## SrFeO3 (Pm-3m): Critical magnetic field that turns the helimagnet ferromagnetic when all Sr in SrFeO3 is replaced by Ba (x = 1 in Sr1-xBaxFeO3), down from 39 T at x = 0
Measured results
value: 0.3 T